The valence and conduction bands of Ba1.812H2.618Br are separated by around 3.1 eV. Cs3Bi0.96Sb1.04Br9 is characterized by an energy gap of about 2.47 eV. It takes about 3.0 eV to lift an electron across the energy gap of CsHgBr3. With an energy gap of around 1.6 eV, Cs2PdBr6 is a semiconductor. Cs3Bi0.8Sb1.2Br9's energy gap is around 2.45 eV. It takes approximately 7.4 eV to lift an electron across the energy gap of KBr. Nb3Br8 is a narrow-gap material whose energy gap is 0.37 eV. The energy gap of BiBr0.5I0.5 is about 0.1 eV. The energy gap of Cs2Sn2IBr5 (1.71 eV) is narrower than that of Cs2NaLu0.995Ce0.005Br6 (6.46 eV).